Laboratory data

Measurements on Na5Sm(WO4)4 (I41/a, powder) yield a highest zone-centre phonon of 935 cm⁻¹.
By experiment, one obtains for KCoF3 (Pm-3m, at room temperature, by infrared reflectivity, on a single crystal) a highest zone-centre phonon of 423 cm⁻¹.
By experiment, one obtains for Ti3AlC2 (P63/mmc) a highest zone-centre phonon of 658 cm⁻¹.
Measurements on Au2P3 (C2/m, film, monoclinic, 300 K) yield a highest zone-centre phonon of 483 cm⁻¹.
Measurements on GaV4S8 (F-43m, the highest of the infrared-active modes, at 100 K, by infrared reflectivity, on a single crystal) yield a highest zone-centre phonon of 443 cm⁻¹.
By experiment, one obtains for Li2Mn3GaO8 (Fd-3m) a highest zone-centre phonon of 639 cm⁻¹.
By experiment, one obtains for Cs2NaFeCl6 (Fm-3m, 110 K) a highest zone-centre phonon of 299.7 cm⁻¹.
Measurements on BaTiS3 (P63/mmc) yield a highest zone-centre phonon of 380 cm⁻¹.